Some typical values of the band gap are 3.7 eV for LiLaMgWO₆, 2.17 eV for LaBiFe₂O₆, 3.2 eV for BiOIO₃ and 0 eV for Ti₄Co₂O.